Bandgap
- CaMg2AlN3: 3.54 eV
- Ca0.98Mg0.02TiO3: 3.44 eV
- Ba2Ca(BO2)6: 6.97 eV
- CaCe2S4: 2.15 eV